Going from CaV₂O₄ to Ag₂Ta₄O₁₁, the gap rises from 0.07 eV to 3.9 eV. YSeBO₂ is a wide-gap material whose gap is about 3.45 eV. How wide is the gap in cesium molybdenyl iodate? It's about 3.1 eV. The accepted value for the gap of Gd₂Ti₂S₂O₅ is around 1.88 eV. Sr2Ni0.2Zn0.8TeO6 is characterized by a gap of about 4.05 eV. NpBe₁₃ has a gap of 0 eV. It is a metal. NpAl₂ has no gap: it is a metal. NpSn₃ is a metal, with no gap. For NiZr₂, the gap is zero.